CsZn0.25W1.75O6
Bandgap: 3.5 eV

AlPO4
Bandgap: 8.1 eV

Y2O3
Bandgap: 5.6 eV

Bi(BO2)3
Bandgap: 4.55 eV